Eg(SrLa₂Ti₃O₁₀) = 3.14 eV.

SrOs₄As₁₂ is a metal (Eg = 0 eV).

For SrNi₂As₂, the energy gap is zero.

Sr₂IrO₄ has a 0.62 eV energy gap.

It takes 3.9 eV to lift an electron across the energy gap of Sr₂Nb₂O₇.

Another example is CaSnO₃, with an energy gap of around 4.4 eV.

SnI₂ is known to have an energy gap of approximately 2.4 eV.

For BaSn(PO₄)₂, Eg = 3.65 eV.

The valence and conduction bands of AgAlSnSe₄ are separated by 1.85 eV.

What is the energy gap of SrSn₄? It has none, as it is a metal.